Some typical values of the energy gap are 1.95 eV for Cu₂BaSnS₄, 2.25 eV for NaCu₂O₂, 2.0 eV for La₅Cu₆O₄S₇ and 0.12 eV for EuCu₃Fe₄O₁₂.